The band gap of hafnium digermanide (HfGe2) is 0 eV, as it is metallic.

For CaGe3, the band gap is zero.